Values from experiment

In the laboratory, Yb2Si2O7 (C2/m) shows a unit cell of 12.6 Å³ per atom.

According to lab measurements, Ho2Si2O7 (Pna21, orthorhombic E-type, Pna21 setting, 300 K) has a unit cell of a = 13.68 Å, b = 5.02 Å, c = 8.16 Å.

According to lab measurements, BiSbTe3 (R-3m) has a unit cell of a = 4.33 Å, c = 30.44 Å.

According to lab measurements, Yb3PbO (Pm-3m) has a unit cell of a = 4.86 Å, 22.9 Å³ per atom.

According to lab measurements, Fe1.3031Ti0.6969O3 (R-3) has a unit cell of a = 5.07 Å, c = 13.94 Å.

In the laboratory, Ti2Cd (I4/mmm) shows a unit cell of a = 2.87 Å, c = 13.42 Å, 18.4 Å³ per atom.

In the laboratory, Mg2B2O5 (P21/c) shows a unit cell of 9.5 Å³ per atom.

According to lab measurements, Tl2Se3O9 (P21/c, 120 K) has a unit cell of 15.2 Å³ per atom.

According to lab measurements, Nd3FeGaS7 (P63, powder) has a unit cell of a = 9.91 Å.

In the laboratory, MnPtGe (P-62c, powder) shows a unit cell of a = 6.93 Å.

In the laboratory, NiH12Cl2O6 (C2/m, 100 K) shows a unit cell of 9.5 Å³ per atom.

In the laboratory, AsP3H18C6S6O6 (P-1, 296 K) shows a unit cell of 13.5 Å³ per atom.

According to lab measurements, LiCu2O2 (Pnma, powder, orthorhombic, 300 K) has a unit cell of a = 5.73 Å, b = 2.86 Å, c = 12.42 Å.

According to lab measurements, WF5 (C2/m, powder, 293 K) has a unit cell of a = 9.64 Å, b = 14.32 Å, c = 5.25 Å.

According to lab measurements, Cs3CoI5 (Pnma) has a unit cell of a = 9.97 Å, b = 11.62 Å, c = 14.7 Å, 47.3 Å³ per atom.

According to lab measurements, Ba3Sr4B3O9F5 (P63mc, 293 K) has a unit cell of a = 10.9 Å, c = 6.94 Å, 14.9 Å³ per atom.